Values from experiment

composition & method & value [cm-1/GPa] \\
\hline
Cr2HgS4 (Fd-3m, 295 K): Linear pressure coefficient of the highest-frequency infrared-active T1u phonon of cubic HgCr2S4 under quasi-hydrostatic compression (low-pressure regime, room temperature); positive means the mode hardens on compression & experiment & 5.25 \\
ZrSiS (P4/nmm, tetragonal PbFCl-type): A1g(2) at 303 cm-1 & experiment & 2.04 \\
Cd(GaS2)2 (I-4): Zero-pressure slope dω/dP of the E Raman mode at 135.1 cm-1 under hydrostatic pressure (positive: frequency rises on compression) & experiment & 0.2 \\
CuBiSeO (P4/nmm, powder): Pressure slope of the frequency of the Raman peak of BiCuSeO that separates from the upper A1g peak at 18.3 GPa (tentatively an Eg mode), seen only above that pressure; positive means that the mode stiffens on compression & experiment & 1.94 \\
CdAl2S4 (I-4): Linear pressure coefficient dω/dP at zero pressure (quadratic fit) of the highest E(TO) Raman mode, at 433 cm-1; positive means it stiffens under hydrostatic compression & experiment & 6.88 \\
NaFe2As2 (I4/mmm, ThCr2Si2-type tetragonal, 300 K): A1g, T phase & experiment & 8.6 \\
MgCO3 (R-3c, calcite structure, 300 K): nu1 symmetric stretch, 1095 cm-1 Raman mode & experiment & 2.3 \\
Be (P63/mmc): Initial slope of the Raman-active E2g phonon frequency of hcp Be with hydrostatic pressure (not biaxial strain) at room temperature; positive means the mode stiffens under compression. Linear term of a quadratic fit up to about 80 GPa, starting from 459 cm-1 & experiment & 2.806 \\
In2O3 (Ia-3, powder, cubic bixbyite, 300 K): Ag mode at 131 cm-1, linear term at zero pressure & experiment & 1 \\
Y2O3 (C2/m, nanostructure, 295 K): Linear pressure coefficient dω/dP of the Raman mode of monoclinic B-type Y2O3 at 439.5 cm-1 (zero pressure; tentatively Bg(7)); positive means the mode stiffens under hydrostatic compression & experiment & 2.4 \\
AlN (P63mc, wurtzite): E1(TO) linear coefficient, earlier experiment & experiment & 4.55 \\
AlN (P63mc, wurtzite): E2(high) linear coefficient, earlier experiment & experiment & 4.99 \\
MgCO3 (R-3c, polycrystal, 300 K): Pressure slope of the Raman-active carbonate in-plane bend (nu4, Eg, 735 cm-1 at zero pressure) of magnesite under quasi-hydrostatic compression, not biaxial strain, in runs to 34 GPa; positive means the frequency rises with pressure (uncertainty 0.2) & experiment & 1.5 \\
CuBiSeO (P4/nmm, powder): Pressure coefficient of the second Eg Raman mode (88.0 cm-1 at ambient pressure) under quasi-hydrostatic compression, not biaxial strain; positive means the frequency rises with pressure & experiment & 0.93 \\
Cs3Sb2Br9 (P-3m1, powder, trigonal layered halide perovskite): omega1 (Eg, 30.2 cm-1), below 3 GPa & experiment & 2.4 \\
Zn0.965Fe0.035Se (F-43m, zinc-blende, 298 K): TO, linear term at zero pressure & experiment & 5.43 \\
AlN (P63mc, wurtzite, 300 K): E1(TO), uniaxial compression along c (-b~) & experiment & 1.2 \\
Cs2PtCl6 (Fm-3m, powder): Shift per GPa of hydrostatic pressure of the Raman mode at 171 cm-1 (at zero pressure), linear fit over 0 to 5.59 GPa; positive means the wavenumber rises on compression & experiment & 2.02 \\
V4GaS8 (F-43m, 295 K): Shift of the 191 cm-1 F2 Raman mode of cubic GaV4S8 per GPa of hydrostatic pressure (not uniaxial stress); positive means it stiffens on compression & experiment & 2 \\
TbCrO3 (Pnma, powder, orthorhombic perovskite, 300 K): Ag(1) Cr-O anti-stretching mode & experiment & 5.3 \\
MgF2 (P42/mnm, rutile, 300 K): Eg, dnu/dp & experiment & 4.1 \\
CuBiSeO (P4/nmm, powder): Pressure coefficient of the frequency of the lower A1g Raman mode of BiCuSeO (M3, 146.2 cm-1 at ambient pressure); positive means the mode stiffens under compression & experiment & 0.59 \\
La2(WO4)3 (C2/c, powder, alpha, modulated scheelite-type, 300 K): Ag stretching mode at 805 cm-1 & experiment & 3.5 \\
C (Fd-3m, 300 K): Initial linear shift of diamond's zone-centre optical (F2g Raman) phonon with hydrostatic pressure, d(omega)/dP at zero pressure (positive: frequency rises on compression); uncertainty 0.05; average of three experiments on the original linear ruby calibration & experiment & 2.9 \\
Bi2Se3 (R-3m): Hydrostatic pressure coefficient of the highest Raman mode, A1g(2) (174 cm-1 at 1 atm), linear fit starting at ambient pressure (below about 5 GPa), room temperature; positive means the mode stiffens under compression & experiment & 2.92 \\